Laboratory data

LaIn3 (Pm-3m) | measured | superconducting temperature 0.71 K
ScGa3 (Pm-3m, give or take 0.2, by magnetisation, heat capacity and resistivity, on a single crystal) | measured | superconducting temperature 2.1 K
Ge2Sc (Cmcm) | measured | superconducting temperature 1.3 K
Ge2Ir2La (P4/nmm) | measured | superconducting temperature 1.5 K
TaPbSe2 (P-6m2, from the heat capacity's jump, on a single crystal) | measured | superconducting temperature 3.78 K
Zr2Ir (I4/mcm, by heat capacity, on a polycrystal) | measured | superconducting temperature 7.26 K
Ga (Cmce) | measured | superconducting temperature 1.08 K
LaBe13 (Fm-3c, roughly) | measured | superconducting temperature 0.6 K
Ca3Ir4Ge4 (I-43m, roughly, from the heat capacity, on a polycrystal) | measured | superconducting temperature 1.8 K
LaS (Fm-3m) | measured | superconducting temperature 0.8 K
BaSbPt (P-6m2, by heat capacity, on single crystals) | measured | superconducting temperature 1.64 K
Al2NpPd5 (I4/mmm) | measured | superconducting temperature 4.9 K
HoMo6Se8 (R-3) | measured | superconducting temperature 5.5 K
LuRh4B4 (P42/nmc) | measured | superconducting temperature 11.76 K
KBi2 (Fd-3m, by heat capacity, on a single crystal) | measured | superconducting temperature 3.57 K
ErPd2Sn (Fm-3m, by heat capacity, susceptibility and resistivity, on a well-ordered, homogeneous sample) | measured | superconducting temperature 1.17 K